Band gap
- Cd0.97Be0.03Te: 1.61 eV
- cerium scandate: 2.91 eV
- CeFeGe3: 0 eV
- Ce3Br(SiS4)2: 2.82 eV